Experimental results

Sr2MnGaO5 (Ima2) | experimental | unit cell a = 16.124 Å, b = 5.563 Å, c = 5.403 Å, 13.46 Å³ per atom
ThNiSn (F-43m) | experimental | unit cell a = 6.54 Å, 23.31 Å³ per atom
Tm2Zr2O7 (Fm-3m) | experimental | unit cell a = 5.185 Å
KCoO2 (P4/nmm, powder) | experimental | unit cell a = 3.811 Å, c = 7.908 Å
Sc8Te3 (C2/m, powder, 296 K) | experimental | unit cell a = 28.842 Å, b = 3.852 Å, c = 22.352 Å
Sr2VO4 (I4/mmm, powder, 280 K) | experimental | unit cell a = 3.837 Å, c = 12.543 Å
LaMg (Pm-3m) | experimental | unit cell a = 3.965 Å, 31.17 Å³ per atom
Cu3GeH6C2S4N (C2/c, 150 K) | experimental | unit cell 13.10 Å³ per atom
GdAuSn (P63mc, polycrystal, 295 K) | experimental | unit cell a = 4.657 Å, c = 7.432 Å
Al3Sc0.93Ta0.07 (Pm-3m) | experimental | unit cell a = 4.096 Å
EuCdAu (Pnma) | experimental | unit cell a = 7.552 Å, b = 4.506 Å, c = 8.786 Å, 24.91 Å³ per atom
PdAs2 (Pa-3) | experimental | unit cell a = 5.986 Å
C16H14K2N6O5 (C2, 296 K) | experimental | unit cell 11.07 Å³ per atom
TiO2 (C2/m, nanostructure) | experimental | unit cell a = 12.246 Å, b = 3.735 Å
BaSO4 (Pnma, 300 K) | experimental | unit cell a = 8.886 Å, b = 5.455 Å, c = 7.16 Å
EuZn2Sb2 (P-3m1) | experimental | unit cell c = 7.601 Å
Ca2TiSiO6 (Fm-3m, powder, 298 K) | experimental | unit cell a = 7.41 Å
LiAg (I41/amd, powder) | experimental | unit cell a = 3.961 Å, c = 8.283 Å
Cr2FeS4 (Fd-3m) | experimental | unit cell a = 9.998 Å, 17.85 Å³ per atom
Nd2NiO4 (Cmce) | experimental | unit cell a = 5.388 Å, b = 12.135 Å, c = 5.588 Å, 13.05 Å³ per atom
H5C4SIN2 (Pbca, 100 K) | experimental | unit cell a = 9.152 Å, b = 13.478 Å, c = 11.812 Å, 14.01 Å³ per atom
Sr3AlAs3 (Cmce, 200 K) | experimental | unit cell a = 19.149 Å, b = 6.565 Å, c = 12.687 Å, 28.48 Å³ per atom
NbB (Cmcm) | experimental | unit cell a = 3.298 Å, b = 8.724 Å, c = 3.166 Å, 11.39 Å³ per atom
NdMg2 (Fd-3m) | experimental | unit cell a = 8.662 Å, 27.08 Å³ per atom
LiAg3(RuO3)2 (C2/m, powder, 300 K) | experimental | unit cell a = 5.225 Å, b = 9.046 Å, c = 6.51 Å
YAlO3 (Pnma, powder) | experimental | unit cell b = 7.375 Å
Na3CuPCO7 (P21/m, powder) | experimental | unit cell a = 9.01 Å, b = 6.44 Å, c = 5.17 Å
C8H8N2O (P-1, 293 K) | experimental | unit cell 9.66 Å³ per atom
CuC4N12H10 (P21/c, 90 K) | experimental | unit cell 8.77 Å³ per atom
Cs4CdAs14 (P21/c, 200 K) | experimental | unit cell 33.59 Å³ per atom
SmPO4 (P21/c) | experimental | unit cell 11.85 Å³ per atom
La0.38Sm0.42Dy0.42Er0.40Gd0.38O3 (Ia-3, powder, C-type bixbyite, 300 K) | experimental | unit cell a = 10.863 Å